Values from experiment

composition, source, value [eV]
"AgCl (Fm-3m): Approximate distance by which a weak absorption shoulder and tail extends below (to lower energy than) the phonon-assisted indirect threshold of AgCl when under 1 mol% of the Cl is replaced by Br, at low temperature", experimental, 0.06
"LiTaO3 (R3c, 300 K): Indirect optical gap of congruent LiTaO3 after slight oxygen loss by reduction (1200 °C, 10 h, Ar + 5% H2), down from 4.63 eV as grown; oxygen vacancies are assumed and their amount was not measured", experimental, 4.53
"Si (Fd-3m): Donor level of dilute interstitial (not substitutional) Mo in silicon, height above the valence band edge, by carrier lifetime spectroscopy", experimental, 0.317
"MgO (Fm-3m): Optical absorption onset (Tauc extrapolation) of an MgO crystal doped with 5000 ppm (about 0.5%) Cr3+, lower than in undoped MgO, whose edge lay beyond the detector's range; a doping-induced onset that the authors ascribe to charge-compensating Mg vacancies", experimental, 5.36
"Mg2Ge (Fm-3m, polycrystal, 86% dense, 650 K): Thermal band gap at 650 K (the gap itself, not a shift; +/-0.07 eV) of Mg2Ge with 0.5% of its Ge, not its Mg, nominally replaced by Bi (Mg2Ge0.995Bi0.005), from the maximum of the Seebeck coefficient", experimental, 0.37
"GaAs (F-43m): Energy of the Ge acceptor level (Ge on an As site) above the valence band edge in p-type GaAs, from photoluminescence", experimental, 0.038
"BaTiO3 (P63/mmc, 420 K): Band gap of BaTiO3 in the cubic (Pm-3m) perovskite phase at 420 K, rather than the hexagonal polymorph, from the optical absorption edge (an absolute value, not a difference)", experimental, 3.2
"SiC (R3m, 15-layer polytype): Lowest indirect exciton gap of hexagonal 4H-SiC (P63mc), against 2.986 eV for rhombohedral 15R-SiC (R3m) in the same table: going from 15R to 4H widens the gap by 0.279 eV. The value is the 4H gap itself, not the difference", experimental, 3.265
"InN (F-43m, film): Bowing parameter b of the direct optical gap (absorption edge) of zincblende In(1-x)Ga(x)N; positive b means the gap lies b*x*(1-x) below the straight line between InN and GaN (the abstract prints b without its unit, eV by convention)", experimental, 1.84
"BaZrO3 (Pm-3m): Arrhenius activation energy (positive barrier, +/-0.01 eV) of the main dielectric relaxation that appears when Ti replaces Zr in BaZrO3, assigned to local hopping of off-centre Ti4+ ions; the same for 20%, 30% and 40% of Zr replaced by Ti, while pure BaZrO3 shows no such relaxation", experimental, 0.16
"NaCl (Fm-3m, 77 K): Peak photon energy of the UV-excited emission from excitons localised at isolated Br- ions (monomers) in NaCl crystals with 1 to 10 mol% NaBr, at liquid-nitrogen temperature; a relaxed, Stokes-shifted impurity luminescence, not the band gap or a shift of it", experimental, 4
"Ga (Cmce): Highest activation energy among the first-order recovery stages, below 28 K, in which irradiation-made Frenkel pairs (Ga vacancy plus Ga interstitial) anneal out of gallium. It is a barrier to recovery, not a formation energy", experimental, 0.056
"BN (P63mc, powder, 8 K): Indirect (Gamma to X) band gap of BN in the zinc-blende structure instead of wurtzite, at 8 K; the gap itself, not a shift; uncertainty 0.03 eV", experimental, 6.36
InP (F-43m): Depth of the Ti4+/Ti3+ deep donor level below the conduction band minimum in Ti-doped InP; positive means inside the gap, experimental, 0.63
"Na3Sb (P63/mmc, film): Electron affinity (vacuum level minus conduction-band minimum) of a Na3Sb photocathode film with no defined face: lower end of the 2.0 to 2.4 eV range estimated from measured photoemission", experimental, 2
"NaNbO3 (R3c, nanostructure): Indirect band gap of cubic Pm-3m NaNbO3, kept at room temperature as nanoparticles under 10 nm (absolute value; orthorhombic Pbcm NaNbO3 gave 3.43 eV in the same work, and R3c was not measured)", experimental, 3.27
"GaN (P63mc): Acceptor level (-/0) of isolated Be on a Ga site in GaN, shallow state with a delocalised hole (Be3): height above the valence band maximum, taken to the low-temperature limit from spectra near 190 K; dilute Be (up to 2e19 cm-3)", experimental, 0.24
"LiAlO2 (P41212, powder, 1475 K): Li vacancy migration barrier in gamma-LiAlO2: 0.72(5) eV for a Li ion to jump into an adjacent Li vacancy along the lowest, strongly curved path. It is the height of the one-particle potential above the Li site, from neutron diffraction at 1475 K, and excludes the energy of forming the vacancy", experimental, 0.72
"NiO (R-3m, film): Approximate height of the N 2p shoulder above the strongest (Ni 3d) valence-band peak of NiO, the same with 6% and 12% of the O replaced by N (positive is towards the gap)", experimental, 1.5
"SiO2 (P3221, 77 K): Peak photon energy of the optical absorption band attributed to the E1' centre (singly positive oxygen vacancy) in alpha-quartz at 77 K; a transition energy of the defect and not a shift of the band gap", experimental, 6.08
"Co (P63/mmc): Interaction energy of a nearest-neighbour pair of substitutional Fe atoms in Co, extrapolated to zero Fe content (positive means the Fe atoms repel); uncertainty 0.0055 eV", experimental, 0.0276
"BN (P63/mmc, 6 K): Optical gap (lowest, indirect exciton) of BN after the change from AA' stacking (P63/mmc) to Bernal AB stacking (P-6m2); that of AA' hBN is 5.955 eV (6 K)", experimental, 6.029
"GaSe (P63/mmc): Hole-trap level attributed to the second charge state (-1/-2) of the Ga vacancy, as a thermal activation energy measured upward from the valence band maximum, in electron-irradiated GaSe", experimental, 0.66
"SrCl2 (Fm-3m): Formation enthalpy of one anion Frenkel pair (a Cl vacancy plus a Cl interstitial) in fluorite SrCl2, positive meaning it costs energy: lower end of the experimental range 1.6–1.8 eV", experimental, 1.6
"Fe3Si (Fm-3m): Effective formation enthalpy of a thermal vacancy in Fe-rich off-stoichiometric Fe3Si (Fe79Si21) in the ferromagnetic state, up from 0.77 eV at stoichiometry (positive = energy cost)", experimental, 1.11
"Sb2Se3 (Pnma, film): Height above the valence band maximum of hole trap H1 in Sb2Se3, assigned to the Se-on-Sb antisite on the site the authors call Sb1 (assignment by comparison with earlier DFT; site coordination not stated)", experimental, 0.56
ZnSe (F-43m): Bowing parameter b of the direct (Gamma-Gamma) band gap of Zn1-xBexSe over the whole range from ZnSe to BeSe (positive b means the gap lies b x(1-x) below the straight line between the end members), experimental, 0.97
"TiH2 (Fm-3m): Effective activation enthalpy for deuterium diffusion (jumps from filled to vacant tetrahedral sites) in the deuteride TiD1.74, where 13% of the D sites are vacant; a migration barrier, not a vacancy formation energy", experimental, 0.6
"SnO2 (P42/mnm, powder): shift of the valence-band features to higher binding energy (further below the Fermi level) from undoped SnO2 to 3% Sb", experimental, 0.45
"Fe (Fm-3m): Formation energy of one Fe vacancy in fcc (gamma) iron, from thermal-equilibrium vacancies at high temperature (positive = costs energy; uncertainty 0.2 eV)", experimental, 1.7
"CdSe (P63mc, film, 20 K): Free-exciton band-edge emission energy at 20 K of CdSe in the zinc-blende phase instead of wurtzite (absolute value; the exciton is bound by about 16 meV)", experimental, 1.741
"Ag (P63/mmc): Unscreened Drude plasma energy of ordinary fcc silver, the phase after the change from hexagonal to fcc (absolute value, +/-0.2 eV, not a difference; hexagonal silver was not measured)", experimental, 8.9